Consider Ag₂Mo₂O₇, which has a bandgap of about 2.63 eV.

MoRe is a metallic conductor, and has no bandgap.

What is the bandgap of La₂MoO₆? It is 3.65 eV.

MoC is a metal, with no bandgap.

Take the bandgap of CsLiMoO₄ to be 4.2 eV.

La₂Mo₃O₁₂ has a bandgap of around 3.6 eV.